Values from experiment

C (Fd-3m): relative change of the refractive index per GPa of pressure, (1/n) dn/dP (negative: the index falls), from a fit up to 9 GPa by measurement -> value -3.6 × 10⁻⁴ per GPa